Reported measurements

composition & method & unit cell \\
\hline
Fe2CoO4 (Fd-3m, polycrystal, 295 K) & experiment & a = 8.385 Å \\
C5H8O3N2 (P212121, 293 K) & experiment & a = 5.979 Å, b = 9.367 Å, c = 11.381 Å, 8.85 Å³ per atom \\
H13C6N3 (P21/c, 100 K) & experiment & 8.12 Å³ per atom \\
Ba3CrN3H (P63/m, hexagonal, 200 K) & experiment & a = 8.027 Å, c = 5.624 Å \\
Li(CO)2 (C2/m, powder, 295 K) & experiment & a = 7.107 Å, b = 9.563 Å, c = 3.297 Å \\
InBr (Cmcm) & experiment & a = 4.46 Å, b = 12.39 Å, c = 4.73 Å, 32.67 Å³ per atom \\
Na5P3H28O22 (P-1) & experiment & 9.57 Å³ per atom \\
V4Fe2O13 (P21/c, 153 K) & experiment & 14.63 Å³ per atom \\
Nb3Rh0.3Au0.7 (Pm-3n) & experiment & a = 5.183 Å \\
Ca5P3O12F (P63/m) & experiment & a = 9.37 Å, c = 6.88 Å, 12.46 Å³ per atom \\
LiEu4B3N6 (Im-3m) & experiment & a = 7.425 Å, 14.62 Å³ per atom \\
KNdS2 (R-3m) & experiment & c = 21.9 Å \\